For NaSb3F10, Eg = 5.0 eV. Cs3Sb1.7Bi0.3Cl9 possesses a band gap of 2.85 eV.